For CH4N2O, the forbidden gap is about 6.18 eV.

Consider C24H66N6O3Bi3I17, which has a forbidden gap of 1.59 eV.

How wide is the forbidden gap in C22H18NPCuI? It's approximately 2.3 eV.

Al23O27N5 has a 6.2 eV forbidden gap.

CaMg2AlN3 is a wide-gap material with a forbidden gap of approximately 3.54 eV.

It takes about 1.58 eV to lift an electron across the forbidden gap of C24H56BiI9N4.